For Ba2In2Si3O10S, $E_g$ = 4.64 eV. Take the band gap of Cu1.10Ga1.09Ge0.91S4 to be 2.49 eV.